formula	unit cell (measured)
Bi1.995Ta0.005Se3 (R-3m, 300 K)	a = 4.14 Å, c = 28.637 Å
La1.85Sr0.15CuO4 (I4/mmm)	a = 3.785 Å, c = 13.282 Å
C3H6O2N10 (Pc, 153 K)	10.40 Å³ per atom
NiCl2C8H8N4 (I4122, powder, tetragonal diamond-like coordination network, 120 K)	a = 7.358 Å, c = 19.496 Å
ZrTl2PbSe4 (C2/c, 296 K)	a = 15.906 Å, b = 8.472 Å, c = 7.016 Å
LuAgSn (P63mc, powder)	a = 4.635 Å, c = 7.232 Å
Mo3Re2C (P4132)	a = 6.86 Å
NiAs2 (Pbca)	a = 5.753 Å, b = 5.799 Å, c = 11.407 Å, 15.86 Å³ per atom
FeCuS2 (I-42d, polycrystal)	a = 5.29 Å, c = 10.425 Å
XeF2 (I4/mmm)	a = 4.315 Å, c = 6.99 Å
EuCu2As2 (I4/mmm, powder, ThCr2Si2-type tetragonal)	a = 4.26 Å, c = 10.203 Å
PrCd (Pm-3m, powder)	a = 3.834 Å
K5As4 (C2/m, 293 K)	a = 11.592 Å, b = 5.211 Å, c = 10.383 Å
Bi2Se3O10 (C2/c, 173 K)	b = 7.438 Å
YMnO3 (Pnma, 50 K)	a = 5.829 Å
C9H10ClNO3 (Cc, 293 K)	9.85 Å³ per atom
Ag2Ge2O5 (P21/c)	12.50 Å³ per atom
NdOBiS2 (P4/nmm, tetragonal P4/nmm)	a = 3.996 Å, c = 13.464 Å
GdN (Fm-3m, rocksalt)	a = 4.998 Å
NH4VOF3 (Pbam, 173 K)	a = 8.55 Å, b = 11.67 Å, c = 3.836 Å
K2SiF6 (Fm-3m)	a = 8.134 Å
CrSb (P63/mmc, 250 K)	a = 4.117 Å, c = 5.453 Å
Al2SiO5 (Pnma)	a = 7.673 Å, b = 5.768 Å, c = 7.484 Å, 10.35 Å³ per atom
C10H22Cl4Se2Sn (C2/c, 120 K)	11.67 Å³ per atom
KMnF3 (Pnma, powder, 10 K)	a = 5.888 Å
CaH4IrO2F6 (P21/c, 296 K)	10.93 Å³ per atom
CeSnPt (Pnma, powder)	a = 7.469 Å, b = 4.629 Å, c = 8.019 Å
PbTe (Fm-3m, rocksalt, 125 K)	a = 6.44 Å
CeNi10P4 (Pnma, 293 K)	a = 9.263 Å, b = 3.665 Å, c = 22.092 Å, 12.50 Å³ per atom
Tl2NaMoF6 (Fm-3m, powder)	a = 8.64 Å
C10H7NO2 (P-1, 193 K)	10.24 Å³ per atom
TaRu (P4/mmm)	a = 3.02 Å, c = 3.37 Å, 15.37 Å³ per atom